Laboratory data

compound, source, unit cell
C12H3BO12Ru4 (Cm), lab-measured, 15.27 Å³ per atom
"Ge2H10C6O7 (C2/c, 296 K)", lab-measured, 10.00 Å³ per atom
Ca0.26Sr0.74Co1.92As2 (I4/mmm), lab-measured, "a = 3.949 Å, c = 11.574 Å"
"K3Ce(PS4)2 (P21/c, 291 K)", lab-measured, "a = 9.121 Å, b = 17.024 Å, c = 9.491 Å"
"MnO2 (I4/m, hollandite-type tetragonal)", lab-measured, "a = 9.777 Å, c = 2.855 Å"
PrZn3P3 (P63/mmc), lab-measured, "a = 4.038 Å, c = 19.942 Å, 20.11 Å³ per atom"
Hf0.83Ta0.17C (Fm-3m), lab-measured, a = 4.581 Å
Sr2MnZn2As2O2 (I4/mmm), lab-measured, c = 18.671 Å
Lu0.784Sc0.196Bi0.02VO4 (I41/amd), lab-measured, "a = 7.002 Å, c = 6.231 Å"
"N2H8PO3F (Pna21, 252 K)", lab-measured, "a = 7.929 Å, b = 11.34 Å, c = 6.024 Å, 9.03 Å³ per atom"
BaEr2CuO5 (Pnma), lab-measured, "a = 12.12 Å, b = 5.613 Å, c = 7.093 Å, 13.40 Å³ per atom"
V0.5Mo0.5N1.03 (Fm-3m), lab-measured, a = 4.19 Å
"C18H4F14N4 (P21/c, 100 K)", lab-measured, "a = 5.469 Å, b = 8.662 Å"
"Eu2Si5N8 (Pmn21, powder)", lab-measured, "a = 5.713 Å, b = 6.819 Å, c = 9.337 Å"
"Mg0.5Zn0.5Fe2O4 (Fd-3m, ceramic, cubic spinel)", lab-measured, a = 8.431 Å
NaV2Bi3O10 (P1), lab-measured, 14.93 Å³ per atom
K2RbTbV2O8 (P-3m1), lab-measured, "a = 5.967 Å, c = 7.738 Å, 17.04 Å³ per atom"
"C5H3CuN2 (C2/c, 100 K)", lab-measured, 11.91 Å³ per atom
"MgH2 (P42/mnm, powder, rutile, tetragonal, 300 K)", lab-measured, "a = 4.517 Å, c = 3.022 Å"
"CoRhMnGe (F-43m, LiMgPdSn-type (Y-type) cubic Heusler, 300 K)", lab-measured, a = 5.89 Å
Li0.75Ag0.25GaSe2 (I-42d), lab-measured, "a = 5.894 Å, c = 10.757 Å"
"C2HF (P-1, 293 K)", lab-measured, 11.21 Å³ per atom
Sn3Se5S (P-3m1), lab-measured, a = 3.8 Å
"La0.5Ba0.5CoO3 (Pm-3m, powder, cubic perovskite, 300 K)", lab-measured, a = 3.892 Å
Al2SiO5 (P-1), lab-measured, 8.97 Å³ per atom
CeVO4 (I41/amd), lab-measured, "a = 7.354 Å, c = 6.488 Å, 14.62 Å³ per atom"
TlBS3 (P21/c), lab-measured, "a = 6.874 Å, b = 11.739 Å, c = 5.775 Å"
"Sr3BeB6O13 (Pnma, 293 K)", lab-measured, "a = 12.775 Å, b = 10.029 Å, c = 8.045 Å, 11.20 Å³ per atom"
HfAlCu2 (Fm-3m), lab-measured, a = 6.172 Å
"Pr13Cd58 (P63/mmc, powder)", lab-measured, "a = 15.694 Å, c = 15.514 Å"
"AgIn5S8 (Fd-3m, powder)", lab-measured, a = 10.827 Å
"PrAu2Si2 (I4/mmm, powder, 1.5 K)", lab-measured, "a = 4.289 Å, c = 10.216 Å"